With an energy gap of 3.8 eV, BaTi(PO4)2 is a wide-gap material.

Ferrous orthotitanate is known to have an energy gap of 2.12 eV.

The accepted value for the energy gap of Ca0.98Mg0.02TiO3 is 3.44 eV.

It takes around 1.8 eV to lift an electron across the energy gap of Y0.667Cu3Ti4O12.